InPb has no band gap: it is a metal.

Another example is RbPb₂Br₄I, with a band gap of 2.94 eV.